Experimental results

- NdNi4Si (Cmmm, at 1.5 K, by neutron diffraction, on a powder, for Nd): ordered moment (lab-measured) 2.4 μB
- Fe1.116V1.884O4 (I41/amd, for Fe): ordered moment (lab-measured) 4 μB
- CeMn2Si2 (I4/mmm, powder, ThCr2Si2-type tetragonal, for Mn, 4 K): ordered moment (lab-measured) 2 μB
- PrCoAl4 (Pmma, for Pr, 2 K): ordered moment (lab-measured) 2 μB